The band-gap energy is 3.72 eV for Li0.9Zn0.1Ge1.9Ga0.1N3, 2.46 eV for Mn₃As₂H₂₆S₈N₁₀, 1.6 eV for Ca₂ZnN₂ and 4.9 eV for BaYSi₄N₇.